RuBi3
Band gap: 0 eV

RuS1.96
Band gap: 1.38 eV

Ru2YZn20
Band gap: 0 eV

RuS1.90
Band gap: 1.25 eV